TaGe1.5Si0.5 is a metallic conductor, and has no band gap. Take the band gap of Ti0.77Ge0.23O2 to be about 3.03 eV. The accepted value for the band gap of Tl2GeTe5 is 0.17 eV. For Cr2Ge2Te6, the band gap is 0.6 eV. The band gap in Li4CdGe2S7 amounts to about 3.6 eV. The valence and conduction bands of GeS0.46Se0.54 are separated by around 1.36 eV. V2GeC is a metallic conductor, and has no band gap. The conduction band of Fe2GeS4 lies around 1.36 eV above its valence band. What is the band gap of HfGe2? It has none, as it is a metal. Pb2Ge(SeO3)4 exhibits a band gap of approximately 4.1 eV.